The accepted value for the energy gap of RbHgSbSe3 is 1.75 eV. RbWTaO6 is known to have an energy gap of about 3.8 eV. What is the energy gap of Rb2LiVO4? It is 3.8 eV. RbV3Sb5 is a metallic conductor, and has no energy gap. How wide is the energy gap in RbF? It's around 10.3 eV. Take the energy gap of RbPAuSe3 to be 1.95 eV.